Te₂Pd is a metallic conductor, and has no band gap.

What is the band gap of CePd₂Si₂? It has none, as it is a metal.